Ir3Y has a forbidden gap of 0 eV. It is a metal. CuY is a metal ($E_g$ = 0 eV). Y2C is a metal ($E_g$ = 0 eV). YV2Al20 has no forbidden gap: it is a metal. With a forbidden gap of 2.88 eV, Y3GaS6 is a semiconductor. YNi2B2C is metallic, so its forbidden gap is 0 eV. What is the forbidden gap of LaY? It has none, as it is a metal. Bi1.5Sb0.5YO4Cl is known to have a forbidden gap of around 2.1 eV. What is the forbidden gap of Y2C2Cl2? It has none, as it is a metal. YRh3B is metallic, so its forbidden gap is 0 eV.